BaZrO3
Band gap: 5.3 eV

Ba2B5O9Cl
Band gap: 6.56 eV

CaTa4O11
Band gap: 4.4 eV

Na2Ti6O13
Band gap: 3.5 eV

Sr2ScO3CuSe
Band gap: 2.95 eV

Ba2V2O7
Band gap: 3.09 eV